It takes 3.79 eV to lift an electron across the band gap of YbVO4.

Lu0.5Yb0.5VO4 is known to have a band gap of about 3.66 eV.

Y3GaO6 is an insulator. Its band gap is about 5.49 eV.

Y3Si5N9O exhibits a band gap of approximately 4.0 eV.

It takes 0.88 eV to lift an electron across the band gap of Cu3YSe3.

TeY is a metal (Eg = 0 eV).